Table 9. Bandgap of some solids
Material	$E_g$ (eV)
ErAgGe	0
ErMo6S8	0
CdEr2S4	1.8
ErPdSb	0.28
EuAu5	0
ZnEuGeS4	2.26